Experimental results

composition & method & value [at.% Ag] \\
\hline
SiPd (Pnma): Ag content of the alloy at which PdSi is fully decomposed into Si and Ag-bearing Pd2Si; added Ag destabilises PdSi, the decomposed amount rising linearly with Ag from 0 to 6 at.% & experiment & 10 \\